What is the band gap of YbCuGe? It has none, as it is a metal.

The band gap in Cs3Cu2I5 amounts to 3.8 eV.

Consider Cu2ZnSn0.5Ge0.5S4, which has a band gap of 1.94 eV.

The conduction band of CuH3C4IN lies 2.28 eV above its valence band.